Band-gap energy
- Ba2Cd2Cu2S5: 2.21 eV
- OsSbS: 1.2 eV
- Rb2Sn4S9: 2.56 eV
- MgY2S4: 2.38 eV
- RbBiGeS4: 2.23 eV
- AgAlS2: 3.13 eV